Laboratory data

ZnO (P63mc): Approximate activation energy for the transport of Na in ZnO by trap-limited diffusion above 550 C, from an implanted source of 1e15 Na ions per cm2 by measurement -> value 1.7 eV
CsI (Pm-3m): Activation enthalpy for migration (hopping barrier) of an iodine vacancy in CsI, assuming Schottky defects predominate by measurement -> value 0.3 eV
LiBr (Fm-3m): Formation energy of one Schottky pair in LiBr (one Li vacancy plus one Br vacancy), per pair; positive means that creating the pair costs energy by measurement -> value 1.8 eV
YTiO3 (Pnma, orthorhombic perovskite (GdFeO3 type), 295 K): dEg/dln d, d the average Ti-O bond length, in the region of linear change by measurement -> value 11 eV
LiH2N (I-4, powder): Activation energy of Li-ion conduction in undoped LiNH2. The source compares it with the formation energy plus migration barrier of the negatively charged Li vacancy; it is not a formation energy alone, and the measurement does not identify the carrier or the Li site by measurement -> value 0.94 eV
In2O3 (Ia-3, film): Increase of the optical absorption edge of In2O3, from 3.3 eV as grown to 3.6 eV (each ±0.1 eV), after vacuum annealing at 600 °C to introduce oxygen vacancies; attributed to conduction-band filling (Burstein-Moss shift) by about 2e20 electrons per cm3, not to a change of the fundamental gap by measurement -> value 0.3 eV
KBr (Fm-3m): Trigonal ([111] shear) deformation potential of the 8.2 eV reflection structure, assigned to an L-point transition above the fundamental gap; per unit trigonal strain, as printed (the abstract states no sign convention) by measurement -> value 0.32 eV
Al (Fm-3m): Formation energy of one self-interstitial atom in pure fcc Al (energy cost, positive), experimental value quoted from a data compilation by measurement -> value 3 eV